Reported measurements

- Pd3Bi2Se2 (C2/m, roughly, by electrical resistivity, on a single crystal): superconducting temperature (measured) 0.8 K
- Zr2Ni (I4/mcm): superconducting temperature (measured) 1.6 K
- InTe (Fm-3m, by magnetisation, on a polycrystal): superconducting temperature (measured) 3.51 K
- DyNi2B2C (I4/mmm, roughly): superconducting temperature (measured) 6 K
- CuSe2 (Pa-3, by resistivity and specific heat, on a single crystal): superconducting temperature (measured) 2.4 K
- AuPb3 (I-42m): superconducting temperature (measured) 4.42 K
- La3Al (P63/mmc, by resistivity and ac magnetic susceptibility): superconducting temperature (measured) 6.2 K
- LiBi (P4/mmm, from the heat capacity, on a single crystal): superconducting temperature (measured) 2.48 K
- NbReSi (Ima2, by dc magnetisation, on a polycrystal): superconducting temperature (measured) 6.29 K
- V3Sb (Pm-3n): superconducting temperature (measured) 0.8 K